Table 8. Bandgap of some solids
Material	$E_g$ (eV)
zinc thioaluminate (ZnAl2S4)	3.42
K2ZnSe2	3.4
Ba2ZnTeO6	3.52
EuZn2Sb2	0.45
ZrZn2	0
RbZn4As3	0.58